formula, source, unit cell
"U2Ni2Sn (P4/mbm, powder, 295 K)", experimental, "a = 7.27 Å, c = 3.69 Å"
"Sr2CoReO6 (I4/m, powder)", experimental, "a = 5.56 Å, c = 7.95 Å"
"Fe2Hf0.80Nb0.20 (P63/mmc, hexagonal C14 Laves (MgZn2 type), 300 K)", experimental, "a = 4.94 Å, c = 8.07 Å"
LuMn6Sn6 (P6/mmm), experimental, "a = 5.51 Å, c = 8.99 Å"
"CsZr2AlP4O16 (Pbcm, 293 K)", experimental, "a = 8.74 Å, b = 9.4 Å, c = 17.98 Å, 15.4 Å³ per atom"
"C6H12O3N10 (P-1, 296 K)", experimental, 9.4 Å³ per atom
Sb (R-3m), experimental, "a = 4.34 Å, c = 11.1 Å, 30.1 Å³ per atom"
Cu2.10Zn1.04Ge0.48Si0.48Se4 (I-4), experimental, "a = 5.59 Å, c = 10.97 Å"